Experimental results

composition, source, value [GPa]
"Mo5Si3 (I4/mcm, powder, 295 K): Pressure up to which Mo5Si3 keeps its body-centred tetragonal I4/mcm structure on compression at room temperature, with a and c both shrinking; the highest pressure reached, so a lower bound on any phase transition", measured, 41.1
"NbFe2 (P63/mmc): Hydrostatic (not biaxial) pressure at which the modulated (spin-density-wave) magnetic order vanishes in nearly stoichiometric NbFe2. Compression weakens the order; the value is a linear extrapolation to zero of its critical field, measured between 0.54 and 1.75 GPa", measured, 4.2
"La2Zr2O7 (Fd-3m, powder): Pressure beyond which the transition from cubic pyrochlore to a disordered, distorted cotunnite-type phase is complete on compression at room temperature", measured, 37.9
"EuNi2Ge2 (I4/mmm, powder): Applied pressure (compression, not uniaxial stress) around which EuNi2Ge2 undergoes its valence transition from Eu2+ to Eu3+, about 5 GPa, seen as a 9.3 mm/s change in the 151Eu Mössbauer isomer shift", measured, 5
"PdSe2 (Pbca, 295 K): Hydrostatic pressure above which the lowest Ag and B1g Raman modes (Ag1 and B1g1) of orthorhombic PdSe2 stop hardening and begin to soften (red shift) with further compression; below it all the Raman modes blue shift", measured, 2.3
"Rb2S (Fm-3m, powder, 295 K): Upper bound on the pressure at which antifluorite Rb2S (Fm-3m) transforms to the anticotunnite structure (Pnma) on compression at room temperature; the transition lies somewhere between 1 bar and this pressure", measured, 0.7
"BaTiO3 (R3m): Critical hydrostatic pressure at which the rhombohedral-orthorhombic transition temperature reaches 0 K, above which the rhombohedral ferroelectric phase no longer exists (linear extrapolation of measured Tc squared against pressure)", measured, 5.4
"Hg3Te2Br2 (I213, cubic I2_13 to rhombohedral R3, 300 K): I2_13 (phase I) to polar R3 (phase II), in helium", measured, 17.5
"MgTe (P63mc, powder): Upper end of the pressure range (1 to 3.5 GPa) in which wurtzite MgTe transforms to the NiAs-type structure on compression", measured, 3.5
"Cd2Re2O7 (Fd-3m, high-pressure rhombohedral R-3m phase, 300 K): transition to centrosymmetric R-3m phase at room temperature", measured, 21
"ScF3 (Pm-3m, powder, 298 K): Approximate pressure of the cubic-to-rhombohedral tilting transition at room temperature with 20% of Sc replaced by Zr (with interstitial F); up from about 0.7 GPa in undoped ScF3", measured, 1
"LaBi (Fm-3m, powder): Approximate pressure at which rock-salt LaBi undergoes its structural phase transition on compression (the abstract does not state the structure of the high-pressure phase of LaBi)", measured, 11.5